Measurements on Ba3In2Cu2S2O5 (I4/mmm, powder) yield a unit cell of c = 27.444 Å.

By experiment, one obtains for MnPt5As (P4/mmm, anti-CeCoIn5-type tetragonal) a unit cell of a = 3.903 Å, c = 7.091 Å.

By experiment, one obtains for AgLuMo2O8 (I-4) a unit cell of a = 5.174 Å, c = 11.37 Å.

By experiment, one obtains for VO2 (P42/mnm, film, 140 nm) a unit cell of c = 2.859 Å.

By experiment, one obtains for CaV2O6 (C2/m, powder) a unit cell of a = 10.049 Å, b = 3.671 Å, c = 7.033 Å.

By experiment, one obtains for GdMnSi (P4/nmm, polycrystal) a unit cell of a = 4.016 Å, c = 7.16 Å.

By experiment, one obtains for SrMnO3 (P63/mmc) a unit cell of a = 5.443 Å, c = 9.07 Å, 11.64 Å³ per atom.

Measurements on KMnP (P4/nmm) yield a unit cell of a = 4.275 Å, c = 7.668 Å, 23.36 Å³ per atom.

By experiment, one obtains for C6H4NCl3 (P21, 100 K) a unit cell of 13.11 Å³ per atom.

By experiment, one obtains for LiCaCrF6 (P-31c, powder) a unit cell of a = 5.09 Å, c = 9.72 Å.

Measurements on BaGe7P12 (R-3, powder) yield a unit cell of c = 9.247 Å.

Measurements on Na2Sr7Al6F34 (C2/m) yield a unit cell of 12.63 Å³ per atom.